Ag2Mo3Te3O16 has a 2.85 eV band gap. The valence and conduction bands of Na2Te3Mo3O16 are separated by 2.95 eV. LiMo6S8 has no band gap: it is a metal. For MoP, the band gap is zero. InMo3Se3 is a metal (Eg = 0 eV). CeMo2Si2C is metallic, so its band gap is 0 eV. For NbMo6S8, the band gap is zero. The band gap of MoTe2 is 1.0 eV. ErMo6Se8 is a metal (Eg = 0 eV). The band gap of PrMo6S8 is 0 eV, as it is metallic.